Task: give the experimental result for NiPS3 (C2/m, monoclinic layered honeycomb, for Ni).
Answer: ordered moment 1.05 μB

Task: give the experimental result for LaOFeAs (Cmme, powder, orthorhombic low-temperature phase, for Fe, 2 K).
Answer: ordered moment 0.63 μB

Q: What ordered moment has been measured for PrFeAsO (P4/nmm, at 5 K, by neutron diffraction, on a polycrystal, for Pr)?
A: 0.84 μB.

Task: give the experimental result for Mn6ZnInN2 (Pm-3m, for Mn, 10 K).
Answer: ordered moment 2.49 μB